Reported measurements

Researchers measured InBO3 (R-3c, along c) and found that its refractive index is 1.8. Researchers measured Na3MnPCO7 (P21/m, at 589 nm, greatest principal value) and found that its refractive index is 1.6. Researchers measured KCuCl3 (P21/c, at 589 nm, greatest principal value) and found that its refractive index is 1.9. When Na3TiF6 (P21/c, powder, at 589 nm, greatest principal value) is measured, the refractive index is 1.4. Researchers measured MgH2SO5 (C2/c, at 589 nm, least principal value) and found that its refractive index is 1.5. When Ca0.98Sr0.03Mg0.98Fe0.01P0.98O4.04H0.1F0.93 (C2/c, at 589 nm, middle principal value) is measured, the refractive index is 1.6. Researchers measured Cs2CoCl4 (Pnma, powder, at 589 nm, least principal value) and found that its refractive index is 1.6. Researchers measured AgCl (Fm-3m, at 10500 nm, 297 K) and found that its refractive index is 2. Researchers measured Al0.657Ga0.343N (P63mc, at 750 nm, in the basal plane) and found that its refractive index is 2.2. When Y3Al5O12 (Ia-3d, at 410 nm) is measured, the refractive index is 1.9. When MnCO3 (R-3c, at 589 nm, along c) is measured, the refractive index is 1.6. Researchers measured Mg3SiO4F2 (Pnma, powder, at 589 nm, greatest principal value) and found that its refractive index is 1.6. Researchers measured BaCO3 (Pnma, at 589 nm, middle principal value) and found that its refractive index is 1.7. Researchers measured AlAsO4 (P42/mnm, at 589 nm, in the basal plane) and found that its refractive index is 1.9. When TeO2 (P41212, at 589 nm, in the basal plane) is measured, the refractive index is 2.3. When Nd3Ga5O12 (Ia-3d, powder, at 589 nm) is measured, the refractive index is 2.